The accepted value for the forbidden gap of Sr₃Ti₂O₇ is 3.2 eV.

Take the forbidden gap of Sr₂SiS₄ to be about 4.35 eV.

The forbidden gap of Sr₃Ir₄Sn₁₃ is 0 eV, as it is metallic.

The forbidden gap of SrBiClO₂ is approximately 3.5 eV.

Sr₃Sc₂Cu₂S₂O₅ is a wide-gap material whose forbidden gap is 3.14 eV.

The forbidden gap in SrCd₂P₂ amounts to about 1.29 eV.